NaMnPO₄
Bandgap: 5.18 eV

ZnFe₂O₄
Bandgap: 1.9 eV

Cu₃TiO₄
Bandgap: 2.15 eV

Pr₃IrO₇
Bandgap: 0.5 eV

KAl0.33Te1.67O6
Bandgap: 2.05 eV

TbO₂
Bandgap: 2.0 eV